Some typical values of the gap are 1.38 eV for CuCo2O4, 3.3 eV for BaBi2Nb2O9, 3.1 eV for Ti0.95Sb0.05O2, 3.9 eV for NaInO2, 3.29 eV for TmCrO3 and 5.0 eV for Dy2O3.